LaSO
Band gap: 2.56 eV

LaOs2
Band gap: 0 eV

La0.75Y0.25
Band gap: 0 eV

LaRu3Si2
Band gap: 0 eV

LaMg6Ga6S16
Band gap: 3.0 eV

LaMg2
Band gap: 0 eV